Reported measurements

compound	value (measured) [K]
Sr3CdIrO6 (R-3c, powder): Antiferromagnetic ordering (Neel) temperature of unsubstituted Sr3CdIrO6, the x = 0 end member of Sr3Cd(1-x)Mg(x)IrO6	22
Tb (P63/mmc): Néel temperature (paramagnet to helical antiferromagnet) of a Tb single crystal at zero stress, the reference for uniaxial tension along [0001]	231.2
Ni2Mo3O8 (P63mc, powder): Antiferromagnetic ordering (Néel) temperature with half of the Ni replaced by Fe (FeNiMo3O8), up from 6.0 K in undoped Ni2Mo3O8	50
Rh (Fm-3m, polycrystal): Curie temperature (ferromagnetic order) of the fcc Rh-Ni solid solution in which 68% of the Rh atoms are replaced by Ni (Rh0.32Ni0.68)	96